Some typical values of the energy gap are 0.6 eV for HfGeTe₄ and 0.22 eV for Cd0.2945Hg0.7055Te.